Ba3Fe2O5Cu2S2 is characterized by a band gap of 1.03 eV. What is the band gap of elemental iron? It has none, as it is a metal. The band gap in holmium orthoferrite (HoFeO3) amounts to 2.07 eV. FeGa2.634Al0.366 is characterized by a band gap of 0.4 eV.